Ba3(VO4)2 exhibits an energy gap of 3.8 eV. NdVO4 (zircon) is known to have an energy gap of approximately 3.72 eV. CeV2BiO8 is a semiconductor. Its energy gap is 1.69 eV. The energy gap in lithium orthovanadate amounts to 3.87 eV.